CrO₃ is a semiconductor whose band gap is 2.0 eV. The conduction band of BaPd(IO₃)₄ lies about 1.97 eV above its valence band.